Cu2GeS2.4Se0.6
Band gap: 1.57 eV

YbCuGe
Band gap: 0 eV